Table 8. Band-gap energy of some solids
Material	Eg (eV)
Li2SrMn2N2	0
Mn2P	0